| Material | Bandgap (eV) |
|---|---|
| Na6ZnSe4 | 3.0 |
| NaCl | 8.7 |